Bandgap
- AsSBr: 2.5 eV
- In0.91Ga0.09As: 0.47 eV
- FeAsS: 0.78 eV
- Ag3AsO4: 1.55 eV